The conduction band of ZrV2O7 lies around 2.05 eV above its valence band.

The valence and conduction bands of LaVO3 are separated by around 1.1 eV.